| Compound | $E_g$ (eV) |
|---|---|
| Ba₂GaSe₄ | 1.63 |
| calcium gallium sulfide (CaGa₂S₄) | 4.2 |
| GaTe0.65Se0.35 | 1.8 |
| UCoGa | 0 |
| Ga1.8In0.2O3 | 4.36 |
| Gd₃Ga₃Al₂O₁₂ | 5.96 |
| gallium(III) telluride (Ga₂Te₃) | 1.1 |
| Zn0.9Ga0.1N0.1O0.9 | 2.82 |
| Ga₄SnSe₇ | 2.55 |
| lithium gallium telluride (LiGaTe₂) | 2.31 |